| Material | Band gap (eV) |
|---|---|
| RbNi₂Se₂ | 0 |
| HfS0.4Se1.6 | 1.35 |
| BiCuSeO | 0.8 |
| Ba₂GaSe₄ | 1.63 |